AgLu
Forbidden gap: 0 eV

Ag₆Ge₁₀P₁₂
Forbidden gap: 0.76 eV

Ag₂PbGeS₄
Forbidden gap: 1.68 eV

silver(I) chloride
Forbidden gap: 3.2 eV

Cs₂AgTlCl₆
Forbidden gap: 1.96 eV

AgIn₅Se₈
Forbidden gap: 1.1 eV